| Crystal | Forbidden gap (eV) |
|---|---|
| Rb2PdC2 | 2.77 |
| Na2HC3N3O3 | 5.06 |